- ErMnO3 (P63cm): nanoindentation hardness (lab-measured) 10.9 GPa
- UB2 (P6/mmm, polycrystal, load 0.015 N): nanoindentation hardness (lab-measured) 22 GPa